The bandgap is 0 eV for CoIn8Y2, 0 eV for YPd2Pb, 5.49 eV for Y3GaO6, 0.28 eV for YMoB4, 1.28 eV for Y4O4Se2.83, 0 eV for YNi5, 2.71 eV for BiYWO6, 0.16 eV for yttrium platinum antimonide, 0.4 eV for yttrium iridate (Y2Ir2O7) and 6.0 eV for yttrium scandium aluminium garnet.